E_g(KBa2SnS4Cl) = 2.3 eV. Barium metal (Ba) is metallic, so its band gap is 0 eV. For Cu2BaSiSe4, E_g = 2.62 eV. Barium stannate is a wide-gap material with a band gap of 3.1 eV. What is the band gap of Ba2ZnCu2(SeO)2? It is 2.22 eV. For Ba3Lu4O9, the band gap is about 5.64 eV. With a band gap of around 1.15 eV, Ba0.35Sr0.65Si2 is a semiconductor. It takes 3.12 eV to lift an electron across the band gap of Ba2SrSc2Cu2S2O5. The band gap of Ba3SiO is around 0.62 eV. Barium sulphide (BaS) has a 3.8 eV band gap.